Experimental results

Q: What thermal conductivity has been measured for Ca5Al2Sb6 (Pbam, polycrystal, subtracted, 305 K)?
A: 1.5 W/(m K).

Q: What thermal conductivity has been measured for NaY0.95Yb0.05W2O8 (I-4, in the basal plane, 295 K)?
A: 1.062 W/(m K).

Task: give the experimental result for FeTe2 (Pnnm, polycrystal, 300 K).
Answer: thermal conductivity 3.36 W/(m K)

Task: give the experimental result for PbTe (Fm-3m, polycrystal, subtracted, 295 K).
Answer: thermal conductivity 1.73 W/(m K)

Q: What thermal conductivity has been measured for TmNiSb (F-43m, 295 K)?
A: 4.4 W/(m K).

Q: What thermal conductivity has been measured for KP(HO2)2 (I-42d, along a, 295 K)?
A: 1.63 W/(m K).

Q: What thermal conductivity has been measured for Yb0.94Fe4Sb12.07 (Im-3, 97% dense, subtracted, 300 K)?
A: 1.18 W/(m K).

Task: give the experimental result for ZnO (P63mc, along c, 295 K).
Answer: thermal conductivity 55 W/(m K)

Q: What thermal conductivity has been measured for CrAgSe2 (R3m, polycrystal, subtracted, 295 K)?
A: 0.6 W/(m K).